Trimagnesium diphosphide (Mg₃P₂) is a semiconductor whose gap is 1.6 eV. E_g(LiMgVO₄) = 3.43 eV. MgYb₂S₄'s gap is about 2.5 eV. The conduction band of Cd0.45Mg0.55Se lies 2.82 eV above its valence band. Magnesium niobate (MgNb₂O₆) is a wide-gap material with a gap of 4.2 eV. Mg(ScSe₂)₂ exhibits a gap of 2.3 eV.